Band gap
- Cs₂Hg₃S₄: 2.81 eV
- Cs₃AuP₂Se₈: 2.24 eV
- Cs₂CdSn₃Se₈: 2.16 eV
- CsEuAsS₃: 2.0 eV
- caesium oxide: 2.0 eV
- K₂CsSb: 1.0 eV